PtTh is a metallic conductor, and has no bandgap.

PtS₂ is a semiconductor. Its bandgap is 0.95 eV.

Take the bandgap of K₂PtI₆ to be about 1.36 eV.

CePtSi is metallic, so its bandgap is 0 eV.

LaPt₃Si has a bandgap of 0 eV. It is a metal.

For Pt, the bandgap is zero.

For CePtSi₃, the bandgap is zero.

Nb₃Pt is a metallic conductor, and has no bandgap.

Pt₃Y₇ has a bandgap of 0 eV. It is a metal.

What is the bandgap of CePt₄Ge₁₂? It has none, as it is a metal.